The accepted value for the forbidden gap of PrZnAsO is 1.9 eV. Lanthanum vanadate (LaVO4) exhibits a forbidden gap of 3.5 eV. Barium chromate is a semiconductor whose forbidden gap is around 2.63 eV. The forbidden gap of CsZn0.25W1.75O6 (3.5 eV) is narrower than that of SmInO3 (4.12 eV). Going from La4Ge3S6O6 to BaSi2O2N2, the forbidden gap rises from 3.67 eV to 6.6 eV. For Zr4Pd2O, the forbidden gap is zero. Ytterbium orthoaluminate is known to have a forbidden gap of 5.0 eV. Another example is LiNb0.11Ta0.89O3, with a forbidden gap of 4.01 eV.